| Compound | E_g (eV) |
|---|---|
| KLaTiO4 | 4.09 |
| zirconium titanate (ZrTiO4) | 3.65 |
| Rb3Ti3P5O20 | 3.54 |
| K2La2Ti3O10 | 3.6 |